Gap
- Ni(CN)₂: 2.0 eV
- LaNi: 0 eV
- UGa₅Ni: 0 eV
- lutetium nickel borocarbide: 0 eV
- lanthanum pentanickel (LaNi₅): 0 eV
- molybdenum nickel boride (Mo₂NiB₂): 0 eV
- nickel(II) chloride (NiCl₂): 4.7 eV
- zirconium nickel stannide (ZrNiSn): 0.46 eV
- LaNiSn: 0 eV
- nickel (Ni): 0 eV